Some typical values of the bandgap are 2.7 eV for K2Hg3Ge2S8 and 2.01 eV for Na0.35K0.65AsSe2.